The valence and conduction bands of Te2V2O9 are separated by about 2.0 eV.

BaIrO3 is a narrow-gap material whose band gap is about 0.15 eV.

SrBi2Ta2O9 and Gd3Ga5O12 have band gaps of 4.0 and 5.7 eV, respectively.

The band gap of SrIrO3 is 0 eV, as it is metallic.

SrBi2Nb2O9 has a band gap of 3.43 eV.

For FeVO4, E_g = 2.1 eV.

La2O3 is characterized by a band gap of 6.0 eV.

Another example is CaTa4O11, with a band gap of approximately 4.4 eV.

For LaNiPO, the band gap is zero.